ZrO2 (P42/nmc, powder, 1773 K): Equilibrium solubility limit of indium in tetragonal ZrO2 at 1500 °C, as mol% InO1.5 (percent of cation sites held by In); more indium than this does not stay dissolved in the tetragonal phase at equilibrium by measurement -> value 4 mol% InO1.5